$E_g$(Li₆PS₅Cl) = 3.88 eV.

The band gap in Cs3Sb0.96Bi1.04Cl9 amounts to 2.83 eV.

The conduction band of Berthollet's salt (KClO₃) lies 8.0 eV above its valence band.

Dysprosium oxide chloride (DyOCl) is known to have a band gap of 5.72 eV.

The band gap in Cs2SnCl2.68Br3.32 amounts to 3.55 eV.

Lithium chloride (LiCl) is known to have a band gap of 9.4 eV.

The accepted value for the band gap of BaBiClO₂ is about 3.71 eV.

$E_g$(KZn₂BO₃Cl₂) = 6.39 eV.

$E_g$(CsPb₂Cl₅) = 4.27 eV.

Consider Bi₂YO₄Cl, which has a band gap of around 2.5 eV.